TaTe4 is metallic, so its energy gap is 0 eV. It takes approximately 1.9 eV to lift an electron across the energy gap of LaTaO2N. Ta2Al is metallic, so its energy gap is 0 eV. Cu3TaS4 is a semiconductor whose energy gap is 2.75 eV.